| Compound | Band gap (eV) |
|---|---|
| UIr2Si2 | 0 |
| U2Pd2In | 0 |
| UPt4Au | 0 |
| USb2 | 0 |
| USnAu | 0 |
| URu4B4 | 0 |
| U3Bi4Ni3 | 0.1 |
| UIr3 | 0 |
| U6Ni | 0 |
| UPdSn | 0 |